Sr₃Al₂O₆ is characterized by a bandgap of 6.3 eV.

Sr₂ScO₃CuS and Sr₂Mg(BO₃)₂ have bandgaps of 3.17 and 7.21 eV, respectively.

SrOs₄As₁₂ is a metal ($E_g$ = 0 eV).

SrNi₂Ge₂ is a metal ($E_g$ = 0 eV).

Sr₂Co(BO₃)₂ has a bandgap of around 3.5 eV.